The accepted value for the band gap of Sr2TiO3F2 is around 3.36 eV. YOF exhibits a band gap of around 7.2 eV.